Values from experiment

compound	ordered moment (measured) [μB]
PrCo2P2 (I4/mmm, powder, for Pr, 1.6 K)	3.08
MnNi3 (Pm-3m, roughly, for Mn)	3.5
Fe4N (Pm-3m, film, cubic antiperovskite, for Fe)	2.47
DySb (Fm-3m, at 6 K, for Dy)	9.5
Tb2Ir3Ga9 (Cmcm, orthorhombic Y2Co3Ga9 type, for Tb)	8.9
Ru2MnSn (Fm-3m, powder, for Mn, 15 K)	3.4
HoCrWO6 (Pna21, powder, polar orthorhombic, ordered Cr/W, for Ho, 2 K)	8.7
UPb3 (Pm-3m, roughly, for U)	1.7
Pr2(Zn2Ge)3 (P-62m, powder, for Pr, 1.5 K)	2.97
CoTiO3 (R-3, powder, ilmenite, for Co, 1.5 K)	3.08
NdFeAsO (Cmme, powder, orthorhombic 1111-type (ZrCuSiAs-derived), for Nd, 1.65 K)	0.9
Cu0.968Mg0.032GeO3 (Pmma, for Cu, 1.3 K)	0.34
ErMn6Sn6 (P6/mmm, hexagonal MgFe6Ge6-type, for Mn, 4.2 K)	2.2
LiLa2RuO6 (P21/c, give or take 0.2, by neutron diffraction, for Ru)	2.2
NdNi4Si (Cmmm, at 1.5 K, by neutron diffraction, on a powder, for Nd)	2.37
NiI2 (C2/m, for Ni, 4.2 K)	1.6
Cr2Al (I4/mmm, powder, tetragonal MoSi2 type, for Cr, 298 K)	1.06
EuMnAsF (P4/nmm, powder, ZrCuSiAs-type (1111) tetragonal, for Mn, 10 K)	3.39
CoC2(SN)2 (C2/m, powder, for Co, 1.5 K)	3.02
PrSiRu (P4/nmm, by neutron diffraction, for Pr)	2.67
AgF2 (Pbca, for Ag)	0.7
BaNd2ZnO5 (I4/mcm, powder, for Nd, 0.75 K)	1.9
Cr2HgS4 (Fd-3m, powder, for Cr, 1.5 K)	2.7
NiCr2O4 (Fddd, powder, for Cr, 2 K)	1.49
Fe3Pt (Pm-3m, for Fe)	2.7
BaMn2Ge2 (I4/mmm, roughly, at 2 K, by neutron diffraction, for Mn)	3.6
GaFe3Te2 (P63/mmc, for Fe, 2 K)	1.76
Fe3BO5 (Pnma, powder, low-temperature charge-ordered ludwigite, doubled c, for Fe, 10 K)	3.9
La2LiOsO6 (P21/c, at 3.5 K, by neutron diffraction, on a powder, for Os)	1.81
TbVO3 (Pnma, for Tb, 9.5 K)	7.89
MnPt (P4/mmm, at room temperature, for Mn)	4.3
CsVI3 (P63/mmc, extrapolated to 0 K, by neutron scattering, for V)	1.64